| Compound | E_g (eV) |
|---|---|
| SbSeI | 1.7 |
| Na₂CuSbS₃ | 1.8 |
| PbBi0.4Sb1.6Te4 | 0.16 |
| Sn₂SbS₂I₃ | 1.5 |